It takes around 4.12 eV to lift an electron across the gap of Li4MgGe2S7. It takes about 3.87 eV to lift an electron across the gap of LiNb0.94Ta0.06O3. The conduction band of Li2Nd2Ti3O10 lies 3.65 eV above its valence band. It takes around 3.6 eV to lift an electron across the gap of Li4CdGe2S7. Consider Li3GaP2, which has a gap of around 2.18 eV. For BiLi, the gap is zero.